Another example is BiYWO6, with a bandgap of 2.71 eV.

How wide is the bandgap in YTiO3? It's about 1.0 eV.

Y4AlSiNO8 is known to have a bandgap of 4.56 eV.

For Os2Y, the bandgap is zero.

Rh5Y has no bandgap: it is a metal.

It takes 1.71 eV to lift an electron across the bandgap of Y6Ge2.5S14.

YPO4 is characterized by a bandgap of 8.1 eV.

The accepted value for the bandgap of YInO3 is approximately 3.8 eV.

What is the bandgap of YIn3? It has none, as it is a metal.

YN possesses a bandgap of 1.5 eV.